The conduction band of ErMnO3 lies 1.6 eV above its valence band.

Er2Ti2S2O5 exhibits a band gap of 1.94 eV.

Take the band gap of ErCrO3 to be approximately 3.28 eV.

ErMo6S8 is metallic, so its band gap is 0 eV.

LaErS3's band gap is around 1.6 eV.

What is the band gap of CeErS3? It is approximately 1.3 eV.